Experiments find that GePtSe (Pca21) has a unit cell of a = 6.015 Å, b = 6.072 Å, c = 5.992 Å, 18.24 Å³ per atom.